Table 6. Bandgap of some solids
Material	$E_g$ (eV)
Na2Ga2SnS6	2.29
sodium antimonate	3.6
NaSbSe2	1.3
NaSb	0.82
Na6ZnSe4	3.0
NaSnAsS4	2.17
sodium bromide	7.5
Na2CuSbS3	1.8
Na2BaSnS4	3.27
Na8Eu2(Ge2S6)2	2.15